The conduction band of K2SnAs2S6 lies 1.89 eV above its valence band.

For KSnSb, the forbidden gap is 0.54 eV.

E_g(Sn2SbSe2I3) = 1.22 eV.

Take the forbidden gap of K2HgSnSe4 to be 2.01 eV.